It takes around 1.7 eV to lift an electron across the band gap of RbHfCuS3.

RbSc(SeO3)2 is a wide-gap material whose band gap is approximately 4.9 eV.

Rb2Hg3Sn2S8 is characterized by a band gap of around 2.4 eV.

RbEr2AsS7 is characterized by a band gap of 2.42 eV.